Energy gap
- Li₂HfTeO₆: 3.98 eV
- Bi0.6Sb1.4Te3: 0.18 eV
- Li₂TiTeO₆: 3.67 eV
- Te: 0.33 eV
- BaTeO₃ (P21/m): 3.7 eV
- Ba₅In₄Te₄S₇: 2.13 eV
- Ge₃Bi₂Te₆: 0.24 eV
- Cd0.2995Hg0.7005Te: 0.23 eV
- CdSe0.4Te0.6: 1.4 eV
- Li₂ZrTeO₆: 4.06 eV